Ga is a metallic conductor, and has no band gap.

CePd2Ga is metallic, so its band gap is 0 eV.

Zn3Ga2Te6 exhibits a band gap of around 1.53 eV.

Ga2Se3 (sphalerite) has a 1.98 eV band gap.